PdPAs (Eg = 0.45 eV) is a narrow-gap material.

With a band gap of around 6.8 eV, NH4H2PO4 is an insulator.

Eu(CdP)2 is a semiconductor. Its band gap is 1.23 eV.

Eg(Mg3Pb3TeP2O14) = 4.96 eV.